As measured, Tl2Cd2S3O12 (P213) is found to have a unit cell of a = 10.374 Å, 14.69 Å³ per atom.

Cs2Te (Pnma) was studied experimentally, and its unit cell equals a = 9.512 Å, b = 5.838 Å, c = 11.748 Å.

As measured, LaFeO3 (Pnma, powder, orthorhombic perovskite, Pbnm setting, 300 K) is found to have a unit cell of a = 5.554 Å, b = 5.565 Å, c = 7.854 Å.

As measured, C6H5O3N3 (P21/c, 298 K) is found to have a unit cell of 11.00 Å³ per atom.

KCoC4O4 (C2/c) was studied experimentally, and its unit cell equals 17.84 Å³ per atom.

BaCuAs (P63/mmc) was studied experimentally, and its unit cell equals c = 9.073 Å.

NaCrSe2 (R-3m, 4 K) was studied experimentally, and its unit cell equals a = 3.732 Å, c = 20.237 Å, 20.34 Å³ per atom.

Cs2TaCl6 (I4/mmm, powder, tetragonal, 4 K) was studied experimentally, and its unit cell equals a = 7.289 Å, c = 10.16 Å.

NaH5C6SCl2O4 (P21/c, 100 K) was studied experimentally, and its unit cell equals 12.75 Å³ per atom.

As measured, Mn7SiO12 (I41/acd) is found to have a unit cell of a = 9.432 Å, c = 18.703 Å.

YbNi0.5Cu0.5Al (P-62m, hexagonal ZrNiAl type, 300 K) was studied experimentally, and its unit cell equals a = 7.002 Å, c = 3.836 Å.

In1.9Yb0.1O3 (Ia-3, doped, cubic bixbyite) was studied experimentally, and its unit cell equals a = 10.124 Å.

C6H8O2N3Br (P21/c, 293 K) was studied experimentally, and its unit cell equals 10.66 Å³ per atom.

As measured, MnP4 (P-1) is found to have a unit cell of 14.60 Å³ per atom.

NHS3 (Pbca) was studied experimentally, and its unit cell equals a = 8.171 Å, b = 12.815 Å, c = 14.035 Å, 18.37 Å³ per atom.

ZrZnCu2 (Fm-3m) was studied experimentally, and its unit cell equals a = 6.18 Å, 14.75 Å³ per atom.

As measured, CdH8C6S2N6 (Pbcn, 296 K) is found to have a unit cell of a = 13.327 Å, b = 10.232 Å, c = 8.065 Å, 11.95 Å³ per atom.

As measured, NaAu(SO4)2 (P21/c) is found to have a unit cell of b = 8.459 Å.

As measured, H5C6NO3 (P-1, 293 K) is found to have a unit cell of 10.03 Å³ per atom.

As measured, Zn4B6O13 (I-43m, 220 K) is found to have a unit cell of a = 7.474 Å, 9.08 Å³ per atom.

As measured, La5In3Br (P63/mcm, 293 K) is found to have a unit cell of a = 9.828 Å, c = 6.829 Å, 31.74 Å³ per atom.

As measured, C24H20ClNO2S2 (P-1, 150 K) is found to have a unit cell of 10.91 Å³ per atom.

Mn5P6H6O18 (P-3c1, 100 K) was studied experimentally, and its unit cell equals a = 10.376 Å, c = 9.402 Å, 12.52 Å³ per atom.

PrCrO3 (Pnma, powder) was studied experimentally, and its unit cell equals a = 5.48 Å, b = 7.715 Å, c = 5.45 Å.

H2C6S3N3 (P21/c, 95 K) was studied experimentally, and its unit cell equals 13.26 Å³ per atom.

As measured, NiH7C5N2ClO4 (Pna21, 293 K) is found to have a unit cell of a = 10.63 Å, b = 11.543 Å, c = 7.19 Å, 11.03 Å³ per atom.

As measured, Mn3CoSi0.5Ge0.5 (P213, 295 K) is found to have a unit cell of a = 6.322 Å.

As measured, C5H6O3N2 (P21/c, 120 K) is found to have a unit cell of 9.71 Å³ per atom.

As measured, CoAgF5 (C2/c, 293 K) is found to have a unit cell of 13.41 Å³ per atom.

CP3N4Cl7 (P21/c, 150 K) was studied experimentally, and its unit cell equals 21.74 Å³ per atom.

As measured, SmMnSbO (P4/nmm, ZrCuSiAs type, tetragonal, 300 K) is found to have a unit cell of a = 4.131 Å, c = 9.423 Å.

C13H9 (P21/c, 113 K) was studied experimentally, and its unit cell equals 9.38 Å³ per atom.